| formula | Vickers hardness [GPa], lab-measured |
|---|---|
| ThC2 (C2/c, load 1.96 N) | 5.9 |
| Sc0.9Yb0.1BO3 (R-3c, along a) | 7 |
| SrF2 (Fm-3m, polycrystal, load 0.49 N) | 1.7 |
| AuSn (P63/mmc, polycrystal, load 9.8 N) | 1.4 |
| AuSb2 (Pa-3) | 2.9 |
| Cr (Im-3m) | 0.99 |
| AuSn2 (Pbca, load 0.49 N) | 2.2 |
| ErRh3B (Pm-3m, polycrystal) | 8.6 |
| Fe1.002Ni0.993Cu0.004Co0.002 (P4/mmm, load 0.245 N) | 1.7 |
| Pt4.95Rh1.05 (Fm-3m) | 0.79 |
| Ta0.9723Re0.0277 (Im-3m) | 2 |
| Pt0.899Zr0.101 (Fm-3m, load 9.81 N) | 4 |
| MoB2 (R-3m) | 21 |
| TbB6 (Pm-3m, load 0.98 N) | 23 |
| W0.5Ta0.5B (Cmcm, load 0.49 N) | 43 |
| NdSe (Fm-3m, polycrystal) | 3 |
| Al9CuNi10 (Pm-3m) | 3 |
| Hf3Ge (P42/n, polycrystal) | 9.1 |
| Cr7C3 (Pnma, polycrystal, load 9.81 N) | 24 |
| SiO2 (P42/mnm) | 33 |
| ScRh3B (Pm-3m, polycrystal) | 9.9 |
| SiC (P63mc, 6-layer polytype, (0001) face) | 25 |
| NaAl(SiO3)2 (C2/c, polycrystal) | 13 |
| MnS (Fm-3m, load 0.98 N) | 1.6 |
| CrB4 (Pnnm) | 30 |
| Ag2S (P21/c, load 0.98 N) | 0.23 |
| Pd0.96Pt0.02Bi1.02Ag0.03Se0.94S0.02 (P213, load 0.196 N) | 2.6 |
| CrB4 (Pnnm, load 0.98 N) | 26 |
| HfO2 (P21/c) | 9.9 |
| AsS (P21/c, load 0.98 N) | 0.52 |
| TiB (Pnma, load 0.29 N) | 28 |
| GaAs (F-43m, load 0.5 N, 295 K) | 6.8 |